The band gap in PrMnO3 amounts to around 1.0 eV. BiMnO3 is a semiconductor whose band gap is 0.9 eV. Ba2MnO2Ag1.86Se2 is known to have a band gap of around 1.18 eV. With a band gap of around 3.2 eV, Sr2MnGe2OS6 is a wide-gap material.